BiGdO3 is a semiconductor with a forbidden gap of around 2.25 eV.

The forbidden gap of Mg3Sb1.4Bi0.6 is 0.27 eV.

What is the forbidden gap of Ba2FeBiS5? It is around 1.28 eV.

What is the forbidden gap of Rb3Bi2Br9? It is around 2.62 eV.